Experimental results

composition	resistivity (lab-measured) [μΩ cm]
La11Pd4In9 (Cmmm, polycrystal, 295 K)	115
YNi2 (F-43m, polycrystal, 300 K)	123.2
In (I4/mmm, 295 K)	8.8
PtGa2 (Fm-3m, 293 K)	19.05
Er2Al3Si2 (C2/m, 298 K)	19
OsO2 (P42/mnm, 295 K)	15
NiGe (Pnma, film, 295 K)	22
VB2 (P6/mmm, 295 K)	41
CoCrNi (Fm-3m, 300 K)	102
ScV6Sn6 (P6/mmm, in the basal plane, 300 K)	164
Tl(NiSe)2 (I4/mmm, in the basal plane, 300 K)	68.69
YbRh2Pb (I4/mmm, tetragonally distorted Heusler, 300 K)	16